| Material | Band gap (eV) |
|---|---|
| Rb6(PS5)(P2S10) | 2.3 |
| PdP2 | 0.65 |